| Material | Band-gap energy (eV) |
|---|---|
| Cu0.2Ag0.8InTe2 | 0.93 |
| Ga1.04In0.96P2 | 1.9 |